iron thiogermanate (Fe2GeS4)
Gap: 1.36 eV

copper germanium selenide
Gap: 0.78 eV

NaBa4Ge3S10Cl
Gap: 3.49 eV

GePtYb
Gap: 0 eV